For La₃Ni₂B₂N₃, the band gap is zero. The band gap of tantalum nickel sulfide is 0.27 eV. What is the band gap of UNi₂In? It has none, as it is a metal. NpNiSi₂ is metallic, so its band gap is 0 eV. SrNi₂As₂ is metallic, so its band gap is 0 eV. YbNi₂ has no band gap: it is a metal. VNi₂Al is a metal, with no band gap. CsNi₂Se₂ is metallic, so its band gap is 0 eV. Cesium nickel trichloride is a wide-gap material. Its band gap is around 3.51 eV. Neon exhibits a band gap of around 21.58 eV.